Fe2Ge2Yb is a metal, with no band gap. The band gap of CeFe2Ge2 is 0 eV, as it is metallic. KCa2Fe4As4F2 has a band gap of 0 eV. It is a metal. The band gap of ZnFe4CoO8 is 1.31 eV.